Band gap
- CoAs2: 0.35 eV
- As0.72P0.28: 0.17 eV
- AgHgAsS3: 1.9 eV
- Pb9As4S15: 1.6 eV
- RuAs2: 0.8 eV
- LaNiAsO: 0 eV